Na0.75Cu0.25In5S8 is characterized by a band gap of 1.85 eV. Take the band gap of Cu3AsS3 to be approximately 1.0 eV.